Table 8. Band-gap energy of some solids
Material	E_g (eV)
arsenic selenide	2.1
Tl₂Ge₂Se₅	2.0
KSc(SeO₃)₂	5.4
Cu₂BaGeSe₄	1.88
Hg₃Se₂Cl₂	3.2
PbBi₂Se₄	0.32